In the laboratory, CeAuAl3 (I4mm, fitted above 50 K, by a Curie–Weiss fit to susceptibility, on a polycrystal) shows an effective paramagnetic moment of 2.5 μB.
According to lab measurements, Ir3Nd (R-3m, from a Curie–Weiss fit to susceptibility) has an effective paramagnetic moment of 3.6 μB.